For ZnSc2Se4, the energy gap is about 1.35 eV.

ScCuCa0.05O2 is a wide-gap material with an energy gap of approximately 3.93 eV.

For PdSc, the energy gap is zero.

Scandium arsenide (ScAs) is a metal (E_g = 0 eV).

AgScO2 possesses an energy gap of around 3.8 eV.

It takes 2.8 eV to lift an electron across the energy gap of scandium(III) sulfide (Sc2S3).